Band gap
- bismuth tetratitanate (Bi2Ti4O11): 3.24 eV
- Li2TiTeO6: 3.67 eV
- Ti0.77Ge0.23O2: 3.03 eV
- iron(III) titanate: 2.2 eV
- Rb1.56Ni0.78Ti7.22O16: 2.45 eV
- BaTi(PO4)2: 3.8 eV